Take the band gap of Ba₂YInSe₅ to be 2.31 eV.

The accepted value for the band gap of YFO (YFeO₃) is 2.6 eV.

Yttrium aluminium borate is an insulator with a band gap of 7.5 eV.

Yttrium is a metal, with no band gap.

What is the band gap of yttrium monosilicide? It has none, as it is a metal.

YCuOSe is a semiconductor. Its band gap is around 2.58 eV.

For Ir₄Si₁₀Y₅, the band gap is zero.

The band gap of YPd₂Si₂ is 0 eV, as it is metallic.

For YCo₂, the band gap is zero.

What is the band gap of YGG? It is approximately 6.6 eV.